URu4B4
Energy gap: 0 eV

NbRuB
Energy gap: 0 eV

URuAl
Energy gap: 0 eV

RuS1.96
Energy gap: 1.38 eV